By experiment, one obtains for Sr2Bi2Se3O2 (P21/c, powder, 295 K) a unit cell of a = 9.5 Å, b = 4.085 Å, c = 13.437 Å.
By experiment, one obtains for BaNdFe2O5 (Pmc21) a unit cell of a = 3.916 Å, b = 7.633 Å, c = 8 Å, 13.28 Å³ per atom.
Measurements on BaLi(BS2)3 (Cc) yield a unit cell of a = 15.116 Å, b = 8.824 Å, c = 8.179 Å.
By experiment, one obtains for Na2C2O4 (P21/c) a unit cell of a = 3.479 Å.
By experiment, one obtains for Nd1.5Dy0.5Fe14B (P42/mnm) a unit cell of a = 8.78 Å.
By experiment, one obtains for Nd2SbO2 (I4/mmm, 293 K) a unit cell of a = 3.965 Å.
By experiment, one obtains for NiH4C6Br2N2 (Pmc21, 298 K) a unit cell of a = 3.701 Å, b = 7.205 Å, c = 16 Å, 14.22 Å³ per atom.
Measurements on BN3Cl2 (P21/c) yield a unit cell of 18.56 Å³ per atom.
By experiment, one obtains for Ge0.97Sn0.03 (Fd-3m, 48 nm, 295 K) a unit cell of a = 5.678 Å.
Measurements on SmOs4Sb12 (Im-3) yield a unit cell of a = 9.301 Å.
Measurements on H18PbC6N2Cl4 (Cc, 100 K) yield a unit cell of 11.42 Å³ per atom.
Measurements on C17H17N3O4 (P1, 100 K) yield a unit cell of 9.09 Å³ per atom.
By experiment, one obtains for CoV2O6 (C2/m, powder, 4 K) a unit cell of a = 9.229 Å, b = 3.503 Å, c = 6.597 Å.
Measurements on NaSbF6 (Fm-3m) yield a unit cell of a = 8.203 Å.
By experiment, one obtains for Cs5K3Pb18 (P1) a unit cell of 41.17 Å³ per atom.
Measurements on Tb4PdGa12 (Im-3m) yield a unit cell of a = 8.594 Å.
Measurements on MnCO3 (R-3c) yield a unit cell of a = 4.777 Å, c = 15.664 Å, 10.32 Å³ per atom.
Measurements on Mn2O3 (Pbca) yield a unit cell of a = 9.405 Å, b = 9.423 Å, c = 9.416 Å, 10.43 Å³ per atom.
Measurements on BiOBr0.875I0.125 (P4/nmm) yield a unit cell of a = 3.936 Å, c = 8.285 Å.
By experiment, one obtains for CsNO3 (P31) a unit cell of a = 10.95 Å, c = 7.8 Å, 18.00 Å³ per atom.
By experiment, one obtains for Gd2AlGe2 (C2/c) a unit cell of a = 10.126 Å, b = 5.684 Å, c = 7.768 Å.
By experiment, one obtains for CeCu5Sn (Pnma) a unit cell of a = 8.323 Å, b = 5.064 Å, c = 10.597 Å.
By experiment, one obtains for CeIn3 (Pm-3m) a unit cell of a = 4.69 Å.
By experiment, one obtains for C8H8Br2CoN2S2 (C2/c, 293 K) a unit cell of 13.54 Å³ per atom.
Measurements on BiPt (P63/mmc, powder, 295 K) yield a unit cell of a = 4.314 Å, c = 5.493 Å.
Measurements on Ca2NiN2 (I4/mmm, 297 K) yield a unit cell of a = 3.572 Å, c = 12.194 Å, 15.56 Å³ per atom.
By experiment, one obtains for GeP (C2/m) a unit cell of a = 15.14 Å, b = 3.638 Å, c = 9.19 Å.
By experiment, one obtains for RbAlH4 (Pnma, powder) a unit cell of a = 9.286 Å, b = 5.939 Å, c = 7.578 Å.
Measurements on K2NaAlH6 (Fm-3m, powder, cubic elpasolite) yield a unit cell of a = 8.121 Å.
Measurements on SiO2 (P3121) yield a unit cell of a = 4.913 Å, c = 5.404 Å, 12.55 Å³ per atom.
By experiment, one obtains for Na2S (Fm-3m) a unit cell of a = 6.526 Å, 23.16 Å³ per atom.
Measurements on TbNi4Co (P6/mmm, hexagonal CaCu5-type (paper writes MgCu5 type), 300 K) yield a unit cell of a = 4.903 Å, c = 3.98 Å.